Experiment gives TlC4(OF)2 (P-1, 293 K) a unit cell of a = 3.718 Å, b = 6.76 Å, c = 10.202 Å.
Experiment gives SmHgPd (P-62m) a unit cell of c = 3.836 Å.
Experiments find that CaCrO3 (Pnma, powder, 295 K) has a unit cell of b = 7.487 Å.
Experiment gives KLu(MoO4)2 (Pbcn, orthorhombic layered, Pbcn setting, 100 K) a unit cell of a = 5.029 Å, b = 18.252 Å, c = 7.817 Å.